SrCaTa2(NO2)2
Band gap: 2.35 eV

TaPdTe5
Band gap: 0 eV

K3Ta3B2O12
Band gap: 4.0 eV

K3Ta2S11
Band gap: 2.21 eV

barium yttrium tantalate
Band gap: 4.6 eV

calcium metatantalate (CaTa2O6)
Band gap: 4.0 eV

TaGe1.5Si0.5
Band gap: 0 eV

magnesium ditantalate (MgTa2O6)
Band gap: 4.28 eV

PbTa4O11
Band gap: 3.8 eV

BaTa2V2O11
Band gap: 2.36 eV